FeB4 is metallic, so its forbidden gap is 0 eV.

ThPt2B2C is a metal (Eg = 0 eV).

Mn5SiB2 is a metallic conductor, and has no forbidden gap.

SnB2O3F2 is known to have a forbidden gap of approximately 5.1 eV.